Values from experiment

C4H4O7N4 (P21/c, 100 K) was studied experimentally, and its unit cell equals 10.23 Å³ per atom.